Band-gap energy
- Na₂KSb: 1.0 eV
- Na0.3K0.7Ag2PS4: 2.89 eV
- K₂Au₄CdS₄: 2.79 eV
- KZrCuS₃: 1.4 eV
- K₇NbAs₄: 1.8 eV
- K₄Nb₆O₁₇: 3.3 eV